CeNi₉Si₄
Forbidden gap: 0 eV

Ni₃V₂O₈
Forbidden gap: 2.29 eV

NpBe₁₃
Forbidden gap: 0 eV

NpPt₃
Forbidden gap: 0 eV